Table 2. Bandgap of some solids
Material	$E_g$ (eV)
CeSb	0
Ce3Pt3Sb4	0.08
CeZn	0
CeRu2Ge2	0
CeO2	3.2
CeFe9Si4	0
Ce2C3	0
Ce2Sn5	0
CePt4Ge12	0
Ce3In	0